NbB is a metal, with no band gap. OsB2 is a metal, with no band gap.